Q: What unit cell has been measured for CsEuP4O12 (P21/c, 293 K)?
A: 13.85 Å³ per atom.

Task: give the experimental result for Li2AlAg (F-43m).
Answer: unit cell a = 6.35 Å, 16.00 Å³ per atom

Task: give the experimental result for HoCuAs2 (P4/nmm, powder, ZrCuSi2 type, 4.5 K).
Answer: unit cell a = 3.861 Å, c = 9.8 Å

Q: What unit cell has been measured for Cu4O3 (I41/amd)?
A: a = 5.837 Å, c = 9.932 Å, 12.09 Å³ per atom.

Q: What unit cell has been measured for V2Ga5 (P4/mbm)?
A: a = 8.968 Å, c = 2.693 Å, 15.47 Å³ per atom.

Q: What unit cell has been measured for Ti0.77Zr0.272Al0.958 (P4/mmm)?
A: c = 4.119 Å.

Task: give the experimental result for Na2TiGeO5 (P4/nmm).
Answer: unit cell a = 6.658 Å, c = 5.161 Å, 12.71 Å³ per atom

Task: give the experimental result for Fe2.83O4 (Fd-3m).
Answer: unit cell a = 8.383 Å

Task: give the experimental result for Hf5GaSn3 (P63/mcm).
Answer: unit cell a = 8.556 Å, c = 5.786 Å

Q: What unit cell has been measured for Co9S8 (Fm-3m)?
A: a = 9.927 Å, 14.39 Å³ per atom.

Q: What unit cell has been measured for UTeN (P4/nmm)?
A: a = 3.917 Å, c = 7.495 Å, 19.16 Å³ per atom.

Task: give the experimental result for PrNi5Sn (P63/mmc).
Answer: unit cell a = 4.929 Å

Task: give the experimental result for ReH6C3O3S (P-1, 173 K).
Answer: unit cell 11.32 Å³ per atom

Task: give the experimental result for EuEr2O4 (Pnma, powder).
Answer: unit cell c = 11.863 Å

Q: What unit cell has been measured for C11H5O2 (P-1, 113 K)?
A: 10.35 Å³ per atom.

Q: What unit cell has been measured for KSmS2 (R-3m)?
A: a = 4.117 Å.